Measured properties

formula & method & value [pC/N] \\
\hline
GeO2 (P3121, 295 K): Piezoelectric coefficient d11 of quartz-type GeO2 at room temperature: electric polarisation along a twofold <11-20> (X) axis per unit uniaxial stress along that same axis, in the small-stress limit. Magnitude (uncertainty 0.2 pC/N); the polarisation reverses between tension and compression & experiment & 5.7 \\